Reported measurements

composition, source, unit cell
"LuNiSb (F-43m, powder, 295 K)", experimental, a = 6.226 Å
YAlGe (Cmcm), experimental, "a = 4.05 Å, b = 10.44 Å, c = 5.765 Å"
"DyFeO3 (Pnma, 293 K)", experimental, "a = 5.596 Å, b = 7.629 Å, c = 5.301 Å, 11.31 Å³ per atom"
"ZnC2O12N12H14 (P-1, 173 K)", experimental, 9.42 Å³ per atom
"Li2VGeO5 (P4/nmm, 298 K)", experimental, "a = 6.519 Å, c = 4.509 Å"
HgSb4S8 (C2/c), experimental, 24.64 Å³ per atom
Nb0.5Ta0.5Se2 (P63/mmc), experimental, "a = 3.441 Å, c = 12.68 Å"
KLaCr2O8 (P21/c), experimental, 15.01 Å³ per atom
"Na5Sm(WO4)4 (I41/a, powder, 300 K)", experimental, "a = 11.523 Å, c = 11.425 Å"
FeCu4BiPbS6 (Pmc21), experimental, "a = 3.874 Å, b = 10.88 Å, c = 12.003 Å, 19.46 Å³ per atom"
Er3InN (Pm-3m), experimental, a = 4.736 Å
"C10H2F4 (P21/c, 180 K)", experimental, "a = 6.112 Å, b = 11.463 Å, c = 5.764 Å"